Experimental results

- BaPrCo2O6 (P4/mmm): unit cell (experimental) a = 3.907 Å, c = 7.629 Å, 11.64 Å³ per atom
- C10H9ClO3 (P-1, 173 K): unit cell (experimental) 10.16 Å³ per atom
- Zn0.95Mg0.05O (P63mc): unit cell (experimental) a = 3.25 Å, c = 5.202 Å
- Cs9Mg6C8O24F5 (Pmn21, 296 K): unit cell (experimental) a = 13.289 Å, b = 6.826 Å, c = 18.824 Å, 16.42 Å³ per atom